| Material | Energy gap (eV) |
|---|---|
| CuGa0.95In0.05S2 | 2.41 |
| Sm2Ti2S2O5 | 2.0 |